Eg(Y₃Al₅O₁₂) = 6.5 eV.

The accepted value for the gap of CoTeO₄ is around 2.42 eV.

The valence and conduction bands of CsAl0.33W1.67O6 are separated by 3.5 eV.

BaSr₂Sc₂Cu₂S₂O₅ is characterized by a gap of 3.21 eV.

The accepted value for the gap of LaMg0.6667Ta0.3333O3 is 4.6 eV.

Another example is SbTaO₄, with a gap of 3.7 eV.